How wide is the bandgap in ScPdSb? It's 0.23 eV.

Take the bandgap of HoNi0.92Sb to be approximately 0.15 eV.